YMn₂O₅
Bandgap: 1.21 eV

YPdBi
Bandgap: 0.1 eV

YPt₂B₂C
Bandgap: 0 eV

YCo₉Si₄
Bandgap: 0 eV

YP
Bandgap: 1.0 eV

YRh₄B₄
Bandgap: 0 eV

YTaN₂O
Bandgap: 2.1 eV

YCuTe₂
Bandgap: 0.6 eV

Sr₂YTaO₆
Bandgap: 4.7 eV

Cs₂NaYI₆
Bandgap: 3.65 eV